HgEuSnS₄
Gap: 2.14 eV

HgSO₄
Gap: 4.13 eV

Hg₃Te₂Cl₂
Gap: 2.63 eV

K₂Hg₃Sn₂S₈
Gap: 2.4 eV

Hg₅In₂Te₈
Gap: 0.7 eV

RbHg
Gap: 0 eV

Cd₄HgTe₅
Gap: 1.05 eV

BaHgSe₂
Gap: 1.56 eV

Hg₃Te₂I₂
Gap: 1.93 eV

Hg₃AsSe₄I
Gap: 2.13 eV